Tb has no band gap: it is a metal.

TbMn2O5 exhibits a band gap of about 1.4 eV.

Another example is Cu3TbS3, with a band gap of around 1.62 eV.

Consider Tb2O3, which has a band gap of approximately 3.8 eV.

Mn4Ta2O9 is known to have a band gap of about 3.5 eV.

$E_g$(LiTa3(Bi2O7)2) = 3.5 eV.

TaB has no band gap: it is a metal.

TaAl3 has no band gap: it is a metal.

SbTaO4 exhibits a band gap of 3.7 eV.

K3Ta3Si2O13's band gap is 4.1 eV.